Laboratory data

Measurements on C7H7NO2 (Pc, 295 K) yield a unit cell of 9.44 Å³ per atom. Measurements on TiPt3 (Pm-3m) yield a unit cell of a = 3.916 Å. Measurements on GaFeC5Cl3O5 (Cc, 100 K) yield a unit cell of 18.81 Å³ per atom. By experiment, one obtains for V15Ti (Im-3m) a unit cell of a = 3.045 Å.